| Crystal | Band gap (eV) |
|---|---|
| La3Ir3O11 | 0.06 |
| TaIrGe | 1.64 |
| IrMo3 | 0 |
| Ir2Ga9 | 0 |
| ThIr | 0 |
| Mg10Ir19B16 | 0 |